cesium antimony chloride
Energy gap: 3.0 eV

rubidium hexachlorotellurate(IV) (Rb₂TeCl₆)
Energy gap: 2.38 eV

BaZn(TeO₃)Cl₂
Energy gap: 4.48 eV

niobium(V) chloride (NbCl₅)
Energy gap: 2.7 eV